For PtGa₂, the band gap is zero. PrPt₃Si has no band gap: it is a metal. For PtBiSe, the band gap is zero. PtCo is metallic, so its band gap is 0 eV.